Band gap
- Hg0.85Mn0.15Se: 0.41 eV
- HgGa₂S₄: 2.84 eV
- Rb₂Hg₆S₇: 1.55 eV
- Cu₂HgSnSe₄: 0.17 eV
- Hg₂Ta₂O₇: 1.8 eV
- Cd0.277Hg0.723Te: 0.2 eV